Reported measurements

[experimental] Mn5SiC (Cmc21, at 3 K, by magnetisation measurements, on a powder): net moment = 2.1 μB per formula unit
[experimental] Pd2MnSn (Fm-3m): net moment = 4.23 μB per formula unit